| Compound | Eg (eV) |
|---|---|
| BaCdGeS4 | 2.58 |
| CeBe13 | 0 |
| KBe2BO3F2 | 8.43 |
| ThBe13 | 0 |
| BeSe | 4.2 |
| TiBe2 | 0 |